Laboratory data

As measured, Pt (Fm-3m, polycrystal, 295 K) is found to have a Poisson's ratio of 0.38.